Zr5Sn3 has no band gap: it is a metal.

It takes approximately 1.88 eV to lift an electron across the band gap of BaHf0.45Zr0.55S3.